formula & method & unit cell \\
\hline
V2AlC (P63/mmc, powder) & experiment & c = 13.128 Å \\
AmO2 (Fm-3m) & experiment & a = 5.376 Å, 12.95 Å³ per atom \\
Ba0.8Ca0.2Zr0.02Ti0.98O3 (P4mm, ceramic, tetragonal perovskite, 300 K) & experiment & a = 3.966 Å, c = 4.005 Å \\
MgHF (P42/mnm, 300 K) & experiment & a = 4.592 Å, c = 3.044 Å \\
H6C3S2IN3 (C2/c, 150 K) & experiment & 13.44 Å³ per atom \\
RbGeSbO5 (Pna21) & experiment & a = 13.382 Å, b = 6.708 Å, c = 10.746 Å, 15.07 Å³ per atom \\
C7H10I2N2OSe (P-1, 150 K) & experiment & 13.38 Å³ per atom \\
Tm5Rh2In4 (Pbam, polycrystal, 295 K) & experiment & a = 7.899 Å, b = 17.946 Å \\